The bandgap in CsGdZnS3 amounts to 3.7 eV.

HfS1.36Se0.64 is characterized by a bandgap of about 1.66 eV.

The bandgap in CdAl2S4 amounts to 4.2 eV.

NaSn0.5Mn0.5S2 possesses a bandgap of 0.7 eV.